compound & method & Néel temperature [K] \\
\hline
EuZn2Sb2 (P-3m1, by magnetic susceptibility, on a single crystal) & experiment & 13 \\
Mn3B4 (Immm, at which only one of two Mn sites orders, by neutron diffraction) & experiment & 392 \\
VCl2 (P-3m1, by neutron diffraction, on a powder) & experiment & 36 \\
NaCoF3 (Pnma) & experiment & 74 \\
CeC2 (I4/mmm) & experiment & 30 \\
CeIrAl4Si2 (P4/mmm, of the Ce moments, by heat capacity, on a single crystal, for Ce) & experiment & 16 \\
NiS2 (Pa-3, roughly, by neutron diffraction, on a powder) & experiment & 39 \\
CoNb2O6 (Pbcn, into an incommensurate spin-density wave) & experiment & 3 \\
EuAg4Sb2 (R-3m, roughly, from magnetisation, resistivity and heat capacity, on a single crystal) & experiment & 10 \\
DyMg2Cu9 (P63/mmc, by heat capacity, resistivity and susceptibility, on a single crystal) & experiment & 9 \\
NdZn (Pm-3m, by neutron diffraction, on a single crystal) & experiment & 70 \\
AuCu4Gd (F-43m, from resistivity and thermoelectric power) & experiment & 11 \\
GeRhYb (Pnma) & experiment & 7 \\
FeTe (P4/nmm, with 2% excess iron, by SQUID magnetometry, on a single crystal) & experiment & 67 \\
Ba2CoO4 (P21/c, by neutron diffraction, on a single crystal) & experiment & 26 \\
KVOPO4 (Pna21, roughly, from the specific heat, on a polycrystal) & experiment & 2.7 \\